Band gap
- CsAgTeS₃: 2.4 eV
- Cs₂Ga₂Se₅: 2.08 eV